For Ce₃Sn, the band gap is zero. With a band gap of 0.37 eV, CeZn₃P₃ is a narrow-gap material. CePt₂In₇ is a metal, with no band gap. The accepted value for the band gap of KCeSe₄ is approximately 1.59 eV. CeInPt₄ has no band gap: it is a metal. CeAl₄Ni is a metal, with no band gap.